TbMo6Se8 has no forbidden gap: it is a metal. The conduction band of BiSeBr lies 1.5 eV above its valence band. E_g(HgCr2Se4) = 0.84 eV. DyMo6Se8 is a metallic conductor, and has no forbidden gap.